Table 4. Band-gap energy of some solids
Material	Eg (eV)
ZnBaOS	3.9
Nd2SO2	4.28